Reported measurements

| composition | elastic constant C15 [GPa], lab-measured |
|---|---|
| Bi(BO2)3 (C2, 293 K) | -50 |